Barium monoxide (BaO) is a wide-gap material whose band gap is about 4.0 eV. Barium copper sulfur fluoride possesses a band gap of 3.2 eV. It takes around 1.5 eV to lift an electron across the band gap of BaFe2(PO4)2. BaPS3 possesses a band gap of approximately 4.3 eV. BaCu3GaS4 has a band gap of around 2.2 eV. Ba2Hf0.96Zr1.04S6 exhibits a band gap of about 1.92 eV.